LaAl3Au
Bandgap: 0 eV

Al10V
Bandgap: 0 eV